| Material | Bandgap (eV) |
|---|---|
| ScPdSb | 0.23 |
| Pb2Pd(SeO3)2Cl2 | 1.96 |
| Pd2Se | 0 |
| Pm | 0 |
| PrFeO3 | 1.99 |
| praseodymium chromite (PrCrO3) | 3.2 |
| praseodymium monosilicide (PrSi) | 0 |
| BaPrCuS3 | 2.1 |
| praseodymium(III) oxide (Pr2O3) | 3.8 |
| praseodymium (Pr) | 0 |